What is the band gap of LaMg? It has none, as it is a metal.

Li2MgSnSe4 has a 2.62 eV band gap.

Sr2MgSi2O7 has a wider band gap (7.0 eV) than MgAl2S4 (4.14 eV).

The band gap of Mg2Si (0.78 eV) is narrower than that of Mg2NiH4 (1.68 eV).